For SrSn4, the gap is zero. The conduction band of SrSnO3 lies 4.16 eV above its valence band. SrPb3 is a metallic conductor, and has no gap. The gap of SrIr2 is 0 eV, as it is metallic.